Table 9. Forbidden gap of some solids
Material	E_g (eV)
Ag2BiO3	1.25
Ag8GeTe6	0.43
Ag2Mo3Te3O16	2.85
Al2Lu	0
Al2Pt	0
KAl0.33Te1.67O6	2.05
(Al0.17Ga0.83)2O3	4.98
Al0.2Ga0.8Sb	0.94
aluminium selenide	3.1
AlTh2	0